Bandgap
- YGeAu: 0 eV
- ZnGeP2: 2.2 eV
- RhGe4: 0 eV
- K2Ag2GeSe4: 2.0 eV